What is the band gap of Zr0.25Nb0.75? It has none, as it is a metal. It takes 0.37 eV to lift an electron across the band gap of triniobium octabromide (Nb3Br8).